PbVO2(SeO3)F exhibits a band gap of 2.69 eV.

Consider vanadyl molybdate (VMoO5), which has a band gap of around 1.6 eV.

VNi2Al is a metal (Eg = 0 eV).

The band gap in YVSe2O8 amounts to around 2.7 eV.

Vanadia's band gap is 2.24 eV.

The valence and conduction bands of Lu0.5Tm0.5VO4 are separated by about 3.66 eV.